| Compound | Gap (eV) |
|---|---|
| LuGa3 | 0 |
| lutetium nickel borocarbide | 0 |